LaCo2AsN is metallic, so its band gap is 0 eV.

For LaFS0.51Se0.49, E_g = 2.35 eV.

Lanthanum sesquicarbide has no band gap: it is a metal.

La3Rh4Pb13 has no band gap: it is a metal.

The band gap of lanthanum (La) is 0 eV, as it is metallic.

LiLaSiS4 is known to have a band gap of around 3.71 eV.